composition, source, lattice energy [kJ/mol]
"NH3 (P213, with the vibrations' calculated share taken off, from the sublimation enthalpy)", measured, 37.2
"C3H7O2N (P-1, give or take 6.4, for a static lattice, without vibrations)", measured, 84.9